Another example is GeS0.15Se0.85, with a band gap of around 1.21 eV.

$E_g$(Se (hexagonal)) = 1.8 eV.

How wide is the band gap in Tl₂GeSe₃? It's approximately 1.7 eV.

Consider Gd₄Ti(SeO)₄, which has a band gap of 0.38 eV.